Band gap
- CdLa2O2Se2: 3.3 eV
- SrLa4Ti4O15: 3.82 eV